Table 6. Band gap of some solids
Material	$E_g$ (eV)
PbVO2(SeO3)F	2.69
lead chlorofluoride (PbClF)	5.2
CsBe2BO3F2	8.23
zinc hydroxyfluoride (Zn(OH)F)	3.6
K2SbF2Cl3	4.01
K2Pb3C3O9F2	4.32
SnB2O3F2	5.1
NaSb3F10	5.0
NdSF	2.6
cerium fluorosulfide (CeSF)	2.08